Table 7. Bandgap of some solids
Material	E_g (eV)
C4H8N2O3	4.95
Zr2SeC	0
MnCN2	3.4
Cu(NCS)2	1.3
La2C3	0
RbC8	0
Rb2HC3N3O3	4.96
MnC2(SN)2	4.2
CaAlSi	0
Ca3SiO	0.87